The band gap of Rb3Sb2Br9 is around 2.48 eV.

CsSn0.66Ge0.34Br3 is known to have a band gap of about 1.9 eV.